Samarium orthotantalate (SmTaO₄) exhibits a band gap of 3.68 eV. Consider Nb₂SnO₆, which has a band gap of about 2.3 eV. The accepted value for the band gap of strontium yttrium niobate is 3.9 eV. Ti0.99Cu0.01O2 is a wide-gap material with a band gap of around 3.08 eV.